ThRh3 is a metal (Eg = 0 eV). Rh2Sr is metallic, so its band gap is 0 eV. YRh4B4 is a metal, with no band gap. Ge10Lu5Rh4 is a metal, with no band gap. Consider Rh2S3, which has a band gap of 0.8 eV. The band gap of Cr3Rh is 0 eV, as it is metallic. What is the band gap of LaRhSb? It has none, as it is a metal. HfRh3 is a metal, with no band gap. What is the band gap of LaRh2As2? It has none, as it is a metal. PuRh3 has no band gap: it is a metal.